ZnSnAs₂
Band gap: 0.7 eV

Eu(ZnAs)₂
Band gap: 1.12 eV

VAs
Band gap: 0 eV

AlAs
Band gap: 2.16 eV

NbAs
Band gap: 0 eV

CeRu₄As₁₂
Band gap: 0.1 eV

As
Band gap: 0.3 eV

Ba2As1.25Sb0.75S5
Band gap: 1.82 eV

Ga0.877In0.123As0.112Sb0.888
Band gap: 0.58 eV

CaPd₂As₂
Band gap: 0 eV